What is the band gap of LuPd2Si2? It has none, as it is a metal.

Consider Mn4Si7, which has a band gap of about 0.6 eV.